Reported measurements

According to lab measurements, VAg3O4 (C2/c, 100 K) has a unit cell of 14.58 Å³ per atom.
In the laboratory, C6H10N18O2 (P-1, 173 K) shows a unit cell of a = 6.374 Å, b = 7.814 Å, c = 8.483 Å.
According to lab measurements, LiFeAs (P4/nmm, powder, tetragonal) has a unit cell of a = 3.775 Å, c = 6.353 Å.
According to lab measurements, Ag2W2O7 (P-1) has a unit cell of a = 6.033 Å, b = 7.051 Å, c = 7.735 Å.